Measured properties

La3SrLiMnO8 (I4/mmm, for Mn, 2 K) was studied experimentally, and its ordered moment equals 2.3 μB.